For Ca5MnPb3, the forbidden gap is zero. CaIrSi3 has a forbidden gap of 0 eV. It is a metal.